The accepted value for the band gap of Ba₂GaSe₄ is around 1.63 eV. YGa₅Co has a band gap of 0 eV. It is a metal. With a band gap of about 1.32 eV, silver gallium telluride (AgGaTe₂) is a semiconductor. Nb₃Ga is a metal (Eg = 0 eV). Li0.5Zn0.5Ge1.5Ga0.5N3 is characterized by a band gap of about 3.27 eV. With a band gap of 2.73 eV, InGaS₃ is a semiconductor. How wide is the band gap in lithium gallate (LiGaO₂)? It's 5.6 eV. CeGa₂ is metallic, so its band gap is 0 eV. Mo₈Ga₄₁ is a metallic conductor, and has no band gap. Another example is gallium fluoride (GaF₃), with a band gap of 9.8 eV.